| Material | Eg (eV) |
|---|---|
| Cu2CdGeS1.6Se2.4 | 1.61 |
| ZnLa2Se4 | 1.86 |